Table 8. Band gap of some solids
Material	Eg (eV)
SnO	0.7
Cs2O	2.0
Cu3O4V	1.17
In2O3(ZnO)3	2.6
CsCa2Nb3O10	3.65
Ba2WO5	3.9